Some typical values of the band gap are 3.22 eV for LaNb3O9, 3.46 eV for Na0.5Bi2.5Nb2O9, 3.12 eV for NbAgSe2O7, 1.89 eV for NbS2Cl2, 0 eV for OsNb3, 3.1 eV for Ag2Nb4O11, 0 eV for Nb3Pt, 0 eV for Ti75Nb25, 1.8 eV for K7NbAs4 and 0 eV for NbC.